Some typical values of the band gap are 4.95 eV for samarium niobate (SmNbO4), 0.7 eV for samarium(III) telluride (Sm2Te3), 0 eV for Sm(FeGe)2, 2.2 eV for RbSmGeSe4, 2.06 eV for samarium ferrite and 5.0 eV for samarium oxide.